The bandgap is 2.13 eV for Cs3Bi2Br4.44I4.56, 2.5 eV for CsTl0.9Cl3, 2.81 eV for Cs₂Hg₃S₄ and 1.45 eV for Cs₂SnAs₂Se₉.